| Material | Band-gap energy (eV) |
|---|---|
| Ni₃Sn₂S₂ | 0 |
| U₃Ni₃Sn₄ | 0 |
| ErNi₂B₂C | 0 |
| EuNi₂P₂ | 0 |
| Ni₃P | 0 |
| HoNi0.92Sb | 0.15 |
| Ni₃Mn | 0 |
| NiAl₂O₄ | 3.34 |
| La₂NiO₄ | 4.0 |
| NiPSe₃ | 1.2 |